Band gap
- CePd2Si2: 0 eV
- palladium disulfide (PdS2): 0.7 eV
- polonium: 0 eV
- praseodymium disilicide: 0 eV
- Pr3IrO7: 0.5 eV
- PrCu2Si2: 0 eV